The band gap is 1.3 eV for FePSe₃, 0.97 eV for Ag₈SiSe₆, 2.96 eV for MgGa₂Se₄ (I-4) and 2.0 eV for Eu₃Ag₂Ge₂Se₈.